For Ti₅Ge₃, the gap is zero. The gap of FeTi is 0 eV, as it is metallic. La₄Ti₃O₁₂ has a 3.9 eV gap. Gadolinium titanate is a wide-gap material with a gap of around 3.5 eV.